The band gap is 0 eV for Mn₂Ga, 0.95 eV for KMnCuTe₂, 2.46 eV for Mn₃As₂H₂₆S₈N₁₀, 0.7 eV for NaSn0.5Mn0.5S2, 0 eV for MoVC and 3.38 eV for Ag₂MoO₄.